Forbidden gap
- CdSe0.4Te0.6: 1.4 eV
- Eu(CdSb)2: 0.52 eV
- CdGa2S4: 3.44 eV
- LaCd3P3: 0.73 eV